E_g(Ca3GeO) = 0.8 eV. Take the bandgap of CaGdAlO4 to be around 4.5 eV. How wide is the bandgap in CaMnO3? It's 1.55 eV. CaF2 exhibits a bandgap of around 12.0 eV. The conduction band of Ca(ZnSb)2 lies around 0.26 eV above its valence band. Ba2Ca(BO2)6 has a bandgap of 6.97 eV.